Some typical values of the band gap are 2.12 eV for CsZnLaTe3, 2.1 eV for ZnCdSe2, 3.67 eV for ZnS, 2.12 eV for CsZnHoTe3, 3.92 eV for Mg0.27Zn0.73O, 5.79 eV for RbZn2BBr2O3, 1.82 eV for ZnIn2Se4, 2.83 eV for Zn0.76Ga0.24N0.24O0.76, 2.9 eV for Na2ZnSe2 and 3.34 eV for K10Zn4Ge4S17.